RbFeBr4 (Pnma, powder) by measurement -> unit cell a = 11.659 Å, b = 7.495 Å, c = 9.896 Å
K2FeC4O4 (Fddd) by measurement -> unit cell a = 5.543 Å, b = 11.557 Å, c = 23.072 Å, 16.80 Å³ per atom
SnH8C6N2O6 (P-1, 150 K) by measurement -> unit cell 11.00 Å³ per atom
Cu0.604Ni0.593Sn (P63/mmc) by measurement -> unit cell a = 4.151 Å, c = 5.106 Å
FeH12C6NCl2O4 (P21/c, 293 K) by measurement -> unit cell 11.72 Å³ per atom
La5Zn2Sn (I4/mcm, 293 K) by measurement -> unit cell a = 8.328 Å, c = 14.334 Å, 31.06 Å³ per atom
K2S3O6 (Pnma) by measurement -> unit cell a = 9.77 Å, b = 5.76 Å, c = 13.63 Å, 17.43 Å³ per atom
CrCdF6 (R-3) by measurement -> unit cell a = 5.14 Å, c = 14.075 Å, 13.42 Å³ per atom
Rb2TaCuS4 (Fddd) by measurement -> unit cell b = 13.512 Å
LaCrS3 (Pnma) by measurement -> unit cell a = 7.87 Å, b = 3.85 Å, c = 13.34 Å
C13H8Br2O (Ccc2, 103 K) by measurement -> unit cell a = 7.224 Å, b = 26.596 Å, c = 6.012 Å, 12.03 Å³ per atom
Nd3Te4 (I-43d) by measurement -> unit cell a = 9.43 Å, 29.95 Å³ per atom
RbSb (P21/c, 293 K) by measurement -> unit cell 41.24 Å³ per atom
Pa (I4/mmm) by measurement -> unit cell a = 3.925 Å, c = 3.238 Å, 24.94 Å³ per atom
In2NiMnO6 (P21/c, powder) by measurement -> unit cell b = 5.337 Å
YbMg2Cu9 (P63/mmc, powder, hexagonal, ordered CeNi3-derived, 300 K) by measurement -> unit cell a = 5.02 Å, c = 16.18 Å